GaSe0.7Te0.3 is a semiconductor. Its gap is approximately 1.79 eV.

Cd0.9766Zn0.0234Te has a gap of approximately 1.51 eV.